| Material | $E_g$ (eV) |
|---|---|
| MgEr2S4 | 2.38 |
| ErPd2Sn | 0 |
| EuErCuS3 | 1.93 |
| dierbium trisulfide | 2.58 |